Measured properties

composition	unit cell (lab-measured)
AgAuCl4 (C2/c)	c = 13.089 Å